Band-gap energy
- LLF (LiLuF₄): 11.0 eV
- lutetium manganite (LuMnO₃): 1.1 eV
- B₂LuOs: 0 eV
- lutetium phosphate: 8.27 eV